Band gap
- NiTa3S6: 0 eV
- NdS: 0 eV
- YMo6S8: 0 eV
- CoNi2S4: 0 eV
- IrS2: 0.9 eV
- EuScCuS3: 1.63 eV